Table 4. Forbidden gap of some solids
Material	$E_g$ (eV)
CeIrSi3	0
CeIrAl4Si2	0
Re6Se8Cl2	1.58
Pb2VO2(SeO3)2Cl	2.41
Bi12O15Cl6	2.54
CsPbBr1.2Cl1.8	2.65